How wide is the bandgap in Y4AlSiNO8? It's 4.56 eV. How wide is the bandgap in CaMg1.42Zn0.58N2? It's around 2.8 eV. V3N is metallic, so its bandgap is 0 eV. For BeGeN2, the bandgap is 4.9 eV.